Q: What unit cell has been measured for Sr3NbGa3(SiO7)2 (P321)?
A: a = 8.284 Å, c = 5.077 Å.

Q: What unit cell has been measured for Ca3In2As4 (Pnnm)?
A: c = 4.306 Å.

Q: What unit cell has been measured for Mg0.9679Cd0.0321O (Fm-3m)?
A: a = 4.239 Å.

Q: What unit cell has been measured for IrAs3 (Im-3)?
A: a = 8.467 Å.

Task: give the experimental result for CuC8N14H6 (P21/c, 293 K).
Answer: unit cell 10.39 Å³ per atom

Q: What unit cell has been measured for MnNbF6 (R-3, 4 K)?
A: a = 5.385 Å, c = 14.399 Å, 15.07 Å³ per atom.

Task: give the experimental result for C4H9F3Si (P21/m).
Answer: unit cell a = 6.331 Å, b = 9.595 Å, c = 6.472 Å

Q: What unit cell has been measured for CaZn2Sb2 (P-3m1)?
A: a = 4.441 Å.

Q: What unit cell has been measured for C4H3CdI2N2 (P21/c, 223 K)?
A: 16.58 Å³ per atom.

Task: give the experimental result for C12H25Cl3CuN4 (R3, 293 K).
Answer: unit cell a = 10.681 Å, c = 12.056 Å, 8.82 Å³ per atom

Task: give the experimental result for YbS (Fm-3m, polycrystal, 300 K).
Answer: unit cell a = 5.699 Å

Q: What unit cell has been measured for NdH2ClO2 (P21/m)?
A: 12.58 Å³ per atom.

Q: What unit cell has been measured for C4H5O3N (P212121, 295 K)?
A: a = 7.276 Å, b = 7.67 Å, c = 8.947 Å, 9.60 Å³ per atom.

Task: give the experimental result for C7H12CdN3OPS3 (P21, 213 K).
Answer: unit cell 13.13 Å³ per atom

Task: give the experimental result for K2UBr4O4 (P-1, 100 K).
Answer: unit cell 27.37 Å³ per atom

Task: give the experimental result for In6ReO12 (R-3).
Answer: unit cell a = 9.492 Å, c = 8.933 Å